| Crystal | E_g (eV) |
|---|---|
| BaTa2V2O11 | 2.36 |
| BaS | 3.8 |